| Crystal | E_g (eV) |
|---|---|
| CsZnErTe₃ | 2.12 |
| GeSbBiTe₄ | 0.2 |
| CuTeBr | 1.4 |
| Te | 0.33 |
| ZnTe | 2.26 |
| Cu₂ZnSiTe₄ | 1.47 |
| Cd0.9482Zn0.0518Te | 1.54 |
| UTeO | 0 |
| AgTlTe₂ | 0.6 |
| Hg₂TeBr₃ | 2.03 |